titanium trisulfide (TiS3)
Forbidden gap: 1.07 eV

Cs2Sn0.25Ti0.75Br6
Forbidden gap: 1.81 eV

Bi12TiO20
Forbidden gap: 3.1 eV

Rb1.54Cu0.77Ti7.23O16
Forbidden gap: 2.35 eV